Bandgap
- barium oxide (BaO): 4.0 eV
- BaGeOS2: 4.43 eV
- barium difluoride (BaF2): 10.59 eV
- BaHg: 0 eV
- BaZr0.96Fe0.04O3: 3.4 eV
- Ba2CoWO6: 2.46 eV